Band gap
- Ag8GeS6: 1.39 eV
- RuGe: 0.15 eV